What is the bandgap of LaIn4Au2? It has none, as it is a metal.

It takes 2.4 eV to lift an electron across the bandgap of NaIn5S8.

With a bandgap of 1.22 eV, CuIn2Se3.5 is a semiconductor.

CeIrIn5 has no bandgap: it is a metal.

AgInTe2's bandgap is 0.96 eV.

InF3 is characterized by a bandgap of 8.2 eV.